Laboratory data

As measured, YbCu4Pd (F-43m, polycrystal) is found to have a unit cell of a = 7.04 Å.
BaHCl (P4/nmm) was studied experimentally, and its unit cell equals a = 4.408 Å, c = 7.202 Å, 23.32 Å³ per atom.
BiSbTeSe2 (R3m) was studied experimentally, and its unit cell equals a = 4.16 Å, c = 29.41 Å.
ScPdBi (F-43m, half-Heusler (MgAgAs type)) was studied experimentally, and its unit cell equals a = 6.43 Å.
Nb3Au2 (I4/mmm) was studied experimentally, and its unit cell equals a = 3.38 Å, c = 15.18 Å, 17.34 Å³ per atom.
As measured, Cu27.5Ni27Sn45.5 (P63/mmc) is found to have a unit cell of a = 4.151 Å, c = 5.106 Å.
As measured, H11C6SeBrN2 (P21/c, 150 K) is found to have a unit cell of 10.54 Å³ per atom.
ZnC2O2N8H4 (C2/c, 153 K) was studied experimentally, and its unit cell equals 10.14 Å³ per atom.
C6H9O2N3 (P21, 105 K) was studied experimentally, and its unit cell equals 8.85 Å³ per atom.
As measured, Ca3La3B5O15 (P63mc) is found to have a unit cell of a = 10.532 Å, c = 6.408 Å, 11.84 Å³ per atom.
MnS (F-43m, zinc blende) was studied experimentally, and its unit cell equals a = 5.615 Å.
As measured, K2MgV2O7 (P42/mnm) is found to have a unit cell of a = 8.38 Å, c = 11.36 Å, 16.62 Å³ per atom.
As measured, Ca0.9425Gd0.0575F2.0575 (Fm-3m, 295 K) is found to have a unit cell of a = 5.483 Å.
N3H22BiC6OCl6 (P-1, 296 K) was studied experimentally, and its unit cell equals 11.29 Å³ per atom.
SnSe (Fm-3m) was studied experimentally, and its unit cell equals a = 6.02 Å, 27.27 Å³ per atom.
As measured, KC3O4N5 (P21/c, 170 K) is found to have a unit cell of 12.64 Å³ per atom.
As measured, Al9Ir2 (P21/c) is found to have a unit cell of 16.23 Å³ per atom.
Nb12O29 (C2/m) was studied experimentally, and its unit cell equals b = 3.83 Å.
AcClO (P4/nmm) was studied experimentally, and its unit cell equals a = 4.25 Å, c = 7.08 Å, 21.31 Å³ per atom.
Nb0.8Ta0.2Se2 (P63/mmc) was studied experimentally, and its unit cell equals a = 3.444 Å, c = 12.61 Å.
Na2NiH4(SeO5)2 (P-1) was studied experimentally, and its unit cell equals a = 5.912 Å, b = 7.182 Å, c = 5.511 Å.
HfC (Fm-3m) was studied experimentally, and its unit cell equals a = 4.636 Å.
As measured, CuFe0.835Cr0.165O2 (R-3m, 3-layer polytype) is found to have a unit cell of a = 3.027 Å.
Na4Al3Ge3ClO12 (P-43n) was studied experimentally, and its unit cell equals a = 9.044 Å, 16.08 Å³ per atom.
MnSb2Se4 (C2/m) was studied experimentally, and its unit cell equals a = 13.076 Å, b = 3.965 Å, c = 15.236 Å.
As measured, Mn15Si26 (I-42d) is found to have a unit cell of a = 5.531 Å, c = 65.311 Å, 12.18 Å³ per atom.
As measured, Li3Hg (Fm-3m) is found to have a unit cell of a = 6.561 Å, 17.65 Å³ per atom.
As measured, TePbO3 (C2/c, 295 K) is found to have a unit cell of 17.46 Å³ per atom.
H4PbC5N2O5 (P21/c, 295 K) was studied experimentally, and its unit cell equals 11.08 Å³ per atom.
As4S5 (P21/m) was studied experimentally, and its unit cell equals a = 7.973 Å, b = 8.096 Å, c = 7.148 Å.
As measured, CsNaH6C6O7 (C2, 300 K) is found to have a unit cell of 12.63 Å³ per atom.
V2Zn4O9 (P21) was studied experimentally, and its unit cell equals 12.17 Å³ per atom.